YPd3 is a metal ($E_g$ = 0 eV). The forbidden gap of YGeAu is 0 eV, as it is metallic. YOs4P12 is a metal ($E_g$ = 0 eV). Y3Ir is a metallic conductor, and has no forbidden gap.